The valence and conduction bands of CsHgBr3 are separated by 3.0 eV. Consider Rb3Sb2Br9, which has a band gap of about 2.48 eV. The band gap of KBr is 7.4 eV. Take the band gap of Hg3AsS4Br to be 2.43 eV.